Laboratory data

Researchers measured CuH16C4S2N4O3 (P21/c, 293 K) and found that its unit cell is 9.08 Å³ per atom.
When TiFe2 (P63/mmc, powder) is measured, the unit cell is a = 4.793 Å, c = 7.81 Å.
Researchers measured BPO4 (I-4, tetragonal, ordered low-cristobalite superstructure, 293 K) and found that its unit cell is a = 4.34 Å, c = 6.65 Å.
Researchers measured Ca0.912Fe0.088O (Fm-3m) and found that its unit cell is a = 4.781 Å.
When Na2AgAs (C2221) is measured, the unit cell is a = 8.79 Å, b = 7.36 Å, c = 5.59 Å.
When FeH10C2SN2O4F3 (P212121, 293 K) is measured, the unit cell is a = 6.411 Å, b = 9.522 Å, c = 13.131 Å, 8.71 Å³ per atom.
When Cs2Sn0.95Te0.05Cl6 (Fm-3m, vacancy-ordered double perovskite) is measured, the unit cell is a = 10.385 Å.
Researchers measured InAgS2 (R-3m, powder, 293 K) and found that its unit cell is a = 3.772 Å, c = 19.349 Å.
When Ho2CrSbO7 (Fd-3m, 295 K) is measured, the unit cell is a = 10.175 Å.
When C13H14N2O6 (P1, 295 K) is measured, the unit cell is 9.85 Å³ per atom.
Researchers measured BaAgBi (P63/mmc, 293 K) and found that its unit cell is a = 4.942 Å, c = 9.125 Å, 32.17 Å³ per atom.
Researchers measured AgH8C3N5O2 (P21, 296 K) and found that its unit cell is 10.47 Å³ per atom.
Researchers measured Zn4B6SO12 (I-43m, 260 K) and found that its unit cell is a = 7.637 Å, 9.68 Å³ per atom.
When Ba2TiSi2O8 (P4bm) is measured, the unit cell is a = 8.518 Å, c = 5.211 Å, 14.54 Å³ per atom.
Researchers measured Eu2SO6 (C2/c) and found that its unit cell is 12.36 Å³ per atom.
Researchers measured Bi2Fe4O9 (Pbam, powder, orthorhombic Pbam, 300 K) and found that its unit cell is a = 7.976 Å, b = 8.444 Å, c = 6.006 Å.
Researchers measured LaPtGe (I41md, powder, tetragonal LaPtSi-type, ordered ternary variant of alpha-ThSi2, 300 K) and found that its unit cell is a = 4.266 Å, c = 14.965 Å.
Researchers measured GeO2 (P42/mnm, powder, 298 K) and found that its unit cell is a = 4.396 Å.
When Tb3Co3Al (Cmcm, polycrystal, 295 K) is measured, the unit cell is a = 4.1 Å, b = 10.12 Å, c = 13.035 Å.
When Ti0.815Cr0.185C0.979 (Fm-3m) is measured, the unit cell is a = 4.283 Å.
When Rb4Zn7As7 (Cmcm, 173 K) is measured, the unit cell is a = 4.188 Å, b = 24.844 Å, c = 17.606 Å, 25.44 Å³ per atom.
Researchers measured BPH9C6I3 (P21/c, 143 K) and found that its unit cell is 16.16 Å³ per atom.
When CeRh3 (Pm-3m, polycrystal) is measured, the unit cell is a = 4.015 Å.
Researchers measured Li0.90Ag0.10GaSe2 (I-42d) and found that its unit cell is a = 5.873 Å, c = 10.742 Å.